Measured properties

| formula | value [A/GPa], measured |
|---|---|
| ReB2 (P63/mmc, powder, 298 K): Initial change of lattice constant a per GPa of hydrostatic pressure, da/dP (negative means contraction): linear term of a quadratic fit over 0 to 41.8 GPa at 25 degC, with a = 2.903 A at zero pressure | -0.0034 |
| CuWO4 (P-1): Pressure slope of the mean axial (long, Jahn-Teller-elongated) Cu-O bond length in triclinic CuWO4, below the transition near 10 GPa; negative means the bonds shorten under compression | -0.016 |